LiEuAsS3 has a band gap of 2.0 eV.

Take the band gap of CuPbAsS3 to be about 1.33 eV.

The conduction band of iron diarsenide lies 0.2 eV above its valence band.

As0.41P0.59 is characterized by a band gap of approximately 0.19 eV.

UAsSe is metallic, so its band gap is 0 eV.

What is the band gap of CaPd2As2? It has none, as it is a metal.

Ba2As2S4.8Se0.2 is a semiconductor with a band gap of approximately 1.92 eV.

Nb3As is metallic, so its band gap is 0 eV.

The band gap of argon (Ar) is 14.2 eV.

Americium is a metal ($E_g$ = 0 eV).